The valence and conduction bands of CaCl2 are separated by about 10.5 eV. Ca0.98Mg0.02TiO3 is known to have a bandgap of 3.44 eV.